{"formula": "RuSi (P213)", "source": "experimental", "unit cell": "a = 4.71 Å"}
{"formula": "SmInCu2 (Fm-3m)", "source": "experimental", "unit cell": "a = 6.73 Å, 19.1 Å³ per atom"}
{"formula": "Ba2Cr7O14 (R-3m)", "source": "experimental", "unit cell": "a = 5.65 Å, c = 27.77 Å, 11.1 Å³ per atom"}
{"formula": "Ba0.8K0.2Fe2As2 (I4/mmm, tetragonal ThCr2Si2 type, 300 K)", "source": "experimental", "unit cell": "a = 3.94 Å, c = 13.19 Å"}